| Compound | $E_g$ (eV) |
|---|---|
| LaCu₆ | 0 |
| Eu₂CuO₄ | 1.7 |
| BiCuSO | 1.07 |
| Na0.75Cu0.25In5S8 | 1.85 |
| CsCu₅Se₃ | 1.4 |
| RbCuZrSe₃ | 0.95 |